The energy gap is 0 eV for Ti0.75Zr0.25, 0 eV for Zr, 0 eV for OsZr, 0 eV for ZrMo2, 1.16 eV for ZrSnS3 and 0 eV for Zr75Rh25.